Table 9. Band gap of some solids
Material	E_g (eV)
lanthanum orthotellurate	4.3
Ba2YInTe5	1.36
gallium(II) telluride (GaTe)	1.66
lithium gallium telluride	2.31
PbSe0.5Te0.5	0.3
gallium(III) telluride (Ga2Te3)	1.1